The gap of GaNb4S8 is about 0.13 eV. Nb0.6Ir0.4 is a metallic conductor, and has no gap.